Measurements on NpCl4 (I41/amd) yield a unit cell of a = 8.25 Å, c = 7.46 Å, 25.4 Å³ per atom.
Measurements on Cd(IO3)2 (P212121, 298 K) yield a unit cell of c = 17.48 Å.
Measurements on Sr2TaInO6 (P21/c) yield a unit cell of 13.3 Å³ per atom.
By experiment, one obtains for H16C12N4Cl2O5 (P-1, 180 K) a unit cell of 9.9 Å³ per atom.
Measurements on CuH4Cl2O2 (Pmna, 100 K) yield a unit cell of a = 8.06 Å, b = 3.73 Å, c = 7.37 Å, 12.3 Å³ per atom.
By experiment, one obtains for Zr2Cu (I4/mmm) a unit cell of a = 3.22 Å, c = 11.18 Å, 19.3 Å³ per atom.
By experiment, one obtains for ErTaO4 (P2/c, powder, 300 K) a unit cell of c = 5.28 Å.
By experiment, one obtains for VFe1.10Sb (F-43m, 300 K) a unit cell of a = 5.83 Å.
Measurements on FeH23C4S3N4O14 (P-1, 295 K) yield a unit cell of 8.4 Å³ per atom.
By experiment, one obtains for PuB2C (R-3m, ThB2C-type rhombohedral, hexagonal setting, 295 K) a unit cell of a = 6.51 Å, c = 10.82 Å.
Measurements on Pb2CCl2O3 (P4/mbm) yield a unit cell of a = 8.12 Å, c = 8.86 Å, 18.3 Å³ per atom.
Measurements on SiHg4S6 (Cc) yield a unit cell of 23.0 Å³ per atom.
By experiment, one obtains for Li0.50Ag0.50GaSe2 (I-42d) a unit cell of a = 5.93 Å, c = 10.79 Å.
Measurements on ZnGeP3H15C6N2O12 (P-1, 288 K) yield a unit cell of 9.8 Å³ per atom.
By experiment, one obtains for Ca2BN2F (Pnma) a unit cell of b = 3.65 Å.
Measurements on C18H6F10 (P-1, 183 K) yield a unit cell of a = 5.94 Å, b = 8.1 Å, c = 8.56 Å.
Measurements on Fe3C (P6322) yield a unit cell of c = 4.35 Å.
By experiment, one obtains for BaSi2O5 (C2/c, powder) a unit cell of a = 23.23 Å, b = 4.67 Å, c = 13.64 Å.
Measurements on SnH4 (C2/c, powder, 5 K) yield a unit cell of a = 8.87 Å, b = 4.55 Å, c = 8.76 Å.
Measurements on Fe2Mo4O7 (Imma) yield a unit cell of a = 5.78 Å, b = 6.02 Å, c = 16.9 Å, 11.3 Å³ per atom.
By experiment, one obtains for SnTe (Fm-3m) a unit cell of a = 6.31 Å.
By experiment, one obtains for Cu2ZnGeSe4 (I-4, powder, 295 K) a unit cell of a = 5.61 Å, c = 11.04 Å.
Measurements on AsH7CNO4 (P21/c, 293 K) yield a unit cell of 8.8 Å³ per atom.
By experiment, one obtains for PbBi2Se4 (R-3m, nanostructure) a unit cell of a = 4.15 Å.
Measurements on Na2RuO3 (R-3m) yield a unit cell of a = 3.1 Å, c = 15.97 Å.
Measurements on Au0.97Fe0.03 (Fm-3m, 300 K) yield a unit cell of a = 4.07 Å.
Measurements on C8H8Br4 (P21/c, 173 K) yield a unit cell of a = 6.6 Å.
By experiment, one obtains for FeRe2O6 (P42/mnm, 295 K) a unit cell of a = 4.74 Å, c = 2.86 Å.
Measurements on CsAlSiO4 (Pna21) yield a unit cell of a = 8.88 Å, b = 9.41 Å, c = 5.43 Å.
By experiment, one obtains for BaFe4As12 (Im-3, polycrystal) a unit cell of a = 8.4 Å.
Measurements on ThAl (Cmcm) yield a unit cell of b = 11.45 Å.
Measurements on Ca6Co3Si6O5 (P-4) yield a unit cell of a = 23.46 Å, c = 5.01 Å, 23.0 Å³ per atom.